composition, source, value [Sr fraction x]
"LaRhO3 (Pnma, film, 12 nm): Sr fraction x on the La site at which La1-xSrxRhO3 films on LaAlO3 turn from insulating to metallic (the transport gap closes) as x rises", experimental, 0.35
"LaTiO3 (Pnma, polycrystal): Largest Sr fraction x at which La1-xSrxTiO3 keeps the orthorhombic Pbnm structure of LaTiO3; with more Sr it is Ibmm, and cubic from x = 0.80", experimental, 0.3